Table 3. Band-gap energy of some solids
Material	$E_g$ (eV)
CaMnO3	1.55
Ca(ZnSb)2	0.26
Pb0.4Ca0.3Sr0.3MoO4	3.4
Ca2Nb2O7	4.3
CaMgSi	0.26
Ca2Pb	0.46
Ca5MnPb3	0
Ca2P2O7	8.3
CaRh2	0
CaLa2S4	2.7